The bandgap in SrBi₂O₆ amounts to 1.93 eV. SrCdSiS₄ is a wide-gap material whose bandgap is 3.61 eV. SrPt₂ is a metal (E_g = 0 eV). Sr₂CaMoO₆ possesses a bandgap of 2.7 eV.